With a bandgap of about 1.8 eV, K₃AgSn₃Se₈ is a semiconductor. Cu₂FeSnS₄ is a semiconductor with a bandgap of 1.5 eV.